Table 7. Bandgap of some solids
Material	$E_g$ (eV)
SmCo9Si4	0
cobalt triphosphide (CoP3)	0.43